The forbidden gap of TiOBr (1.65 eV) is narrower than that of CsCuBr3 (1.8 eV).

The conduction band of Te2Br lies approximately 0.6 eV above its valence band.

How wide is the forbidden gap in BiSeBr? It's 1.5 eV.

For C16H22Br6F2N2Sn, $E_g$ = 2.58 eV.

BiOBr ($E_g$ = 2.75 eV) is a semiconductor.

How wide is the forbidden gap in Cs2SnI3Br3? It's 1.43 eV.

Cs2NaY0.997Ce0.003Br6 possesses a forbidden gap of 6.16 eV.

Bi4ClI3O4 is characterized by a forbidden gap of about 1.81 eV.

The accepted value for the forbidden gap of Cs3Bi2Cl9 is approximately 3.28 eV.